{"formula": "NaYbSe2 (R-3m, 3.3 K)", "source": "lab-measured", "highest zone-centre phonon [cm⁻¹]": 172.8}
{"formula": "C2H9N4O4P (Cc, powder)", "source": "lab-measured", "highest zone-centre phonon [cm⁻¹]": 3406}
{"formula": "Ba3Nb2CoO9 (P-3m1, polycrystal)", "source": "lab-measured", "highest zone-centre phonon [cm⁻¹]": 780}
{"formula": "Sr2VO4 (I4/mmm, polycrystal, 280 K)", "source": "lab-measured", "highest zone-centre phonon [cm⁻¹]": 605}
{"formula": "MgV2O6 (C2/m, powder, monoclinic brannerite-type, 300 K)", "source": "lab-measured", "highest zone-centre phonon [cm⁻¹]": 922}
{"formula": "Na6MnCl8 (Fm-3m, powder)", "source": "lab-measured", "highest zone-centre phonon [cm⁻¹]": 208}
{"formula": "Ca(OH)2 (P-3m1, powder, portlandite)", "source": "lab-measured", "highest zone-centre phonon [cm⁻¹]": 3642}
{"formula": "ZnHgC4(SN)4 (I-4, powder)", "source": "lab-measured", "highest zone-centre phonon [cm⁻¹]": 2158}